Table 9. Bandgap of some solids
Material	Eg (eV)
Ca2.5Sr0.5Ti2O7	3.9
Sr2GeGa2S6O	3.15
SrNbO2N	1.8
KSrPS4	3.92